Table 3. Band gap of some solids
Material	E_g (eV)
mercuric bromide	3.6
Pb3Se2Br2	1.48
triniobium octabromide (Nb3Br8)	0.37
CsSnCl0.3Br2.7	1.87